Experimental results

## MnGe2Pd3 (Pnma)
Lab-measured results
unit cell: a = 6.91 Å, b = 3.15 Å, c = 16.5 Å

## Nd2P3Au (P21/c)
Lab-measured results
unit cell: 21.3 Å³ per atom

## Nb6Hf (Im-3m)
Lab-measured results
unit cell: a = 3.35 Å

## Zn4B6O13 (I-43m, 5 K)
Lab-measured results
unit cell: a = 7.47 Å, 9.1 Å³ per atom

## C6H7N2 (P-1, 100 K)
Lab-measured results
unit cell: 8.3 Å³ per atom

## BaMoO3 (Pm-3m)
Lab-measured results
unit cell: a = 4.04 Å

## RbAuF6 (R-3, powder)
Lab-measured results
unit cell: c = 7.61 Å

## C5H5ON3 (P21/c, 90 K)
Lab-measured results
unit cell: 9.7 Å³ per atom

## Sb8(Pb3S7)3 (C2/c)
Lab-measured results
unit cell: a = 13.63 Å, b = 11.97 Å, c = 24.59 Å

## HgS (P3121)
Lab-measured results
unit cell: a = 4.16 Å, c = 9.54 Å, 23.8 Å³ per atom

## C10H9O4 (P-1, 200 K)
Lab-measured results
unit cell: 9.6 Å³ per atom

## CdH4C3SIN3 (P21/c, 296 K)
Lab-measured results
unit cell: 15.8 Å³ per atom

## ZrSiO4 (I41/amd)
Lab-measured results
unit cell: a = 6.63 Å, c = 5.99 Å, 11.0 Å³ per atom

## Ag3F8 (P21/c, powder)
Lab-measured results
unit cell: a = 5.05 Å, b = 11.05 Å

## BiBrO (P4/nmm)
Lab-measured results
unit cell: a = 3.92 Å, c = 8.08 Å, 20.6 Å³ per atom

## FeBiO3 (R3c, powder)
Lab-measured results
unit cell: a = 5.58 Å, c = 13.86 Å